For BiOBr0.375I0.625, Eg = 1.76 eV.

For SnBi2S4, Eg = 0.54 eV.

The band gap of bismuth sulfide iodide (BiSI) (1.63 eV) is narrower than that of K0.5Bi0.5TiO3 (3.01 eV).